LaSO has a 2.56 eV band gap.

It takes around 5.3 eV to lift an electron across the band gap of lanthanum bromide (LaBr3).

Consider lanthanum sulfide, which has a band gap of about 2.8 eV.

Lanthanum diiodide (LaI2) is a metal ($E_g$ = 0 eV).

It takes approximately 5.6 eV to lift an electron across the band gap of lanthanum aluminium oxide.

LaS0.813Se0.187F has a band gap of approximately 2.53 eV.